ThO₂
Bandgap: 5.75 eV

Ni₃Th₇
Bandgap: 0 eV

AlTh₂
Bandgap: 0 eV

AgTh₂
Bandgap: 0 eV

Ir₃Th₇
Bandgap: 0 eV

PtTh
Bandgap: 0 eV

ThPt₂
Bandgap: 0 eV

B₆Th
Bandgap: 0 eV

B₄Rh₄Th
Bandgap: 0 eV

ThNCl
Bandgap: 3.79 eV